CsCdAuS2 (Eg = 3.06 eV) is a wide-gap material. The band gap is 5.3 eV in La2O2SO4, against 2.8 eV in Dy3GaS6. With a band gap of 2.41 eV, HgGaInS4 is a semiconductor. The band gap of Ba2SnS3F2 is 3.21 eV. OsSbS has a 1.2 eV band gap. Lutetium sulfide (Eg = 3.18 eV) is a wide-gap material. The band gap in Ba2Sb2O2S3 amounts to 2.78 eV. Take the band gap of Rb2Gd4Cu4S9 to be 1.94 eV. The band gap of Rh17S15 is 0 eV, as it is metallic.